Measured properties

formula	value (measured) [mol% SnO2]
In2O3 (Ia-3, powder, 1923 K): Equilibrium solubility limit of SnO2 in In2O3 at 1650 °C, the highest found between 1000 and 1650 °C	13.1